Pr0.5Sr0.5MnO3
Forbidden gap: 0.3 eV

Sr(ZnSb)₂
Forbidden gap: 0.27 eV

SrLa₂Ti₃O₁₀
Forbidden gap: 3.14 eV

SrCaTa₂(NO₂)₂
Forbidden gap: 2.35 eV

SrTiN₂
Forbidden gap: 1.63 eV

Ba0.5Sr0.5Nb2O6
Forbidden gap: 3.4 eV